BaZnBO₃F is an insulator with a band gap of 5.56 eV. KCdCO₃F has a band gap of 5.11 eV. BaBrF is known to have a band gap of around 8.3 eV. KCaF₃ is an insulator whose band gap is approximately 10.86 eV.